Another example is CaTe, with a band gap of 4.1 eV.

For PdTe, the band gap is zero.

HgIn2Te4 is a semiconductor. Its band gap is 0.86 eV.

PbTe0.5Se0.35S0.15's band gap is about 0.33 eV.